Forbidden gap
- Li2NiSn3S8: 1.35 eV
- SrTmCuS3: 2.57 eV
- germanium disulphide: 3.4 eV
- thallium pentasulfide: 1.5 eV
- CsSbS6: 2.25 eV
- ZrSnS3: 1.16 eV
- rhenium sulfide selenide: 1.39 eV
- C30H38N2O2S2: 2.52 eV
- Ba2As2S5: 2.02 eV
- Zn5In2S8: 2.84 eV